## LaCo0.5Rh0.5O2.25 (I4/mcm, powder, anion-deficient tetragonal perovskite, Co/Rh disordered, for Co, 2 K)
Experimental results
ordered moment: 1.76 μB

## FeZnMo3O8 (P63mc, for Fe, 4.2 K)
Experimental results
ordered moment: 4.2 μB

## Cr4AlCuS8 (F-43m, powder, for Cr, 2 K)
Experimental results
ordered moment: 2.2 μB

## Sr2CoTeO6 (P21/c, powder, for Co, 2.9 K)
Experimental results
ordered moment: 2.15 μB

## CoFe0.5Al0.5 (Pm-3m, film, 10 nm, for Co, 300 K)
Experimental results
ordered moment: 1.28 μB

## Ba2PrCu3O7 (Pmmm, for Pr)
Experimental results
ordered moment: 0.79 μB

## MnSeO3 (Pnma, powder, for Mn, 2.6 K)
Experimental results
ordered moment: 4.64 μB

## HoSb (Fm-3m, powder, for Ho)
Experimental results
ordered moment: 9.3 μB

## Ba2TmRuO6 (Fm-3m, at 10 K, by neutron diffraction, on a powder, for Ru)
Experimental results
ordered moment: 2.13 μB

## Mn3ZnC (Pm-3m, powder, for Mn, 295 K)
Experimental results
ordered moment: 1.3 μB

## BaFe2As2 (Fmmm, orthorhombic low-temperature phase, for Fe)
Experimental results
ordered moment: 0.93 μB

## CaV2(PO5)2 (Fdd2, powder, for V, 1.8 K)
Experimental results
ordered moment: 0.9 μB

## Na2BaCo(VO4)2 (P-3m1, powder, for Co, 0.3 K)
Experimental results
ordered moment: 2.2 μB

## Mn5SiC (Cmc21, the largest of six sites, at 4 K, by neutron diffraction, on a powder, for Mn)
Experimental results
ordered moment: 2.42 μB

## CoPS3 (C2/m, monoclinic layered van der Waals, for Co)
Experimental results
ordered moment: 3.4 μB

## AgCrSe2 (R3m, powder, hexagonal delafossite-type, polar R3m, for Cr, 1.5 K)
Experimental results
ordered moment: 2.53 μB